The conduction band of Cu0.11Li0.89GaO2 lies around 3.0 eV above its valence band. The energy gap of lithium metal is 0 eV, as it is metallic. The valence and conduction bands of cesium lithium molybdate are separated by approximately 4.2 eV. The conduction band of LiGaGe2Se6 lies 2.64 eV above its valence band. LiIn(IO3)4 is a wide-gap material. Its energy gap is about 4.27 eV. Li3SrMnN3 is a semiconductor whose energy gap is 1.11 eV. Li4WO5 is known to have an energy gap of around 4.0 eV. The conduction band of lithium zinc nitride (LiZnN) lies around 1.98 eV above its valence band. LiNb0.55Ta0.45O3 possesses an energy gap of about 3.97 eV. With an energy gap of about 2.43 eV, LiMgP is a semiconductor.